The bandgap is 3.66 eV for Lu0.5Yb0.5VO4, 0 eV for Yb2Ni12P7, 0 eV for YbAl2, 0.4 eV for Yb(MnSb)2, 0 eV for YbInCu4 and 0 eV for YbAgCu4.